GaP0.5As0.5 has a 2.03 eV band gap. Take the band gap of PbGa2S4 to be 2.38 eV. Sr2GaSbO6's band gap is around 3.83 eV. The accepted value for the band gap of CuGa0.95In0.05Se2 is 1.65 eV. The conduction band of BGGSe lies 2.22 eV above its valence band. Going from gallium(II) sulfide to CsGaS3, the band gap rises from 2.5 eV to 2.78 eV. LuGa3 has no band gap: it is a metal. Al0.25Ga0.25In0.5P has a band gap of 2.25 eV. GaV has no band gap: it is a metal.